ZnTm2S4 has a 3.6 eV band gap. With a band gap of 2.77 eV, Sr2CoGe2S6O is a semiconductor.